CeFeGe3 is a metal ($E_g$ = 0 eV). The band gap of CeRu3B2 is 0 eV, as it is metallic. CsCuCe2S6 is characterized by a band gap of approximately 2.0 eV. CeOs2 has a band gap of 0 eV. It is a metal.